Some typical values of the band gap are 0 eV for Ti4Co2O, 3.22 eV for CoTa2O6, 0 eV for LaCoAsO, 0 eV for CeCoIn5, 0 eV for CoSn3, 1.82 eV for Co(SbO3)2, 0.6 eV for CoGeTe, 0 eV for UCo2, 0 eV for La(CoB)2 and 0 eV for Co2MnGe.